Bi₃In₅ is metallic, so its bandgap is 0 eV. Bismuth thiobromide exhibits a bandgap of about 1.88 eV. With a bandgap of about 0.18 eV, Bi0.6Sb1.4Te3 is a narrow-gap material. For caesium bismuth telluride, $E_g$ = 0.1 eV.